Band gap
- Ba2ZnS3: 3.18 eV
- Ba2TeO: 2.93 eV
- Ba3(VO4)2: 3.8 eV
- Ba(CuSe)2: 1.63 eV